It takes around 2.5 eV to lift an electron across the band gap of As4S4.

Consider Sr2CoGe2S6O, which has a band gap of 2.77 eV.

Consider AgZnPS4, which has a band gap of about 2.76 eV.

What is the band gap of Ba2FeSbS5? It is 0.95 eV.

Take the band gap of Li2PbGeS4 to be 2.41 eV.

The conduction band of Pb5S2I6 lies 1.8 eV above its valence band.